For CuZn, the band gap is zero. For Zn₂In₂O₅, Eg = 2.9 eV. Another example is Zn₄In₂S₇, with a band gap of 2.79 eV. ZnO is a wide-gap material. Its band gap is 3.35 eV.